| Material | Bandgap (eV) |
|---|---|
| CuLa3GeS7 | 2.57 |
| CuBiSCl2 | 1.44 |
| EuCu2SnSe4 | 1.55 |
| KThCuS3 | 2.95 |
| YbCu2Si2 | 0 |
| Ca2CuO2Cl2 | 2.04 |